ZrRuAs is a metal, with no band gap.

How wide is the band gap in RuP₄? It's 0.38 eV.

Ru is a metal, with no band gap.

For RuGe, the band gap is around 0.15 eV.

CaRuO₃ has a band gap of 0 eV. It is a metal.

The conduction band of RhAsS lies 1.2 eV above its valence band.

La₂Rh₃Si₅ is a metallic conductor, and has no band gap.

The band gap of LiGa₂Rh is 0 eV, as it is metallic.

U₃Sb₄Rh₃ is a metallic conductor, and has no band gap.

CeRhIn₅ is a metal, with no band gap.